For ZrZn2, the gap is zero.

The gap is 2.36 eV in Na2ZnGe2Se6, against 2.05 eV in RbZnAgS2.

For Zn2In2O5, the gap is about 2.9 eV.